Take the bandgap of Cs2Sn0.25Ti0.75Br6 to be around 1.81 eV. The conduction band of cesium auride lies about 2.5 eV above its valence band. CsCdSmSe₃ is a semiconductor whose bandgap is 2.47 eV. The bandgap in Cs₅P₅Se₁₂ amounts to 2.17 eV.